## NiF2 (P42/mnm, 300 K)
Lab-measured results
elastic constant C33: 220.8 GPa

## GaS (P63/mmc, 295 K)
Lab-measured results
elastic constant C33: 36 GPa

## Mn2SiO4 (Pnma, 295 K)
Lab-measured results
elastic constant C33: 246.5 GPa

## Co (P63/mmc, 300 K)
Lab-measured results
elastic constant C33: 358.1 GPa